For Ce(AgGe)2, the band gap is zero.

Ce3Al is a metallic conductor, and has no band gap.